Some typical values of the forbidden gap are 5.96 eV for Gd3Ga3Al2O12, 0 eV for GdRh3B, 4.6 eV for Gd2SO2, 0.46 eV for PbGd2Te4, 0 eV for GdMo6Se8 and 1.62 eV for Cu3GdS3.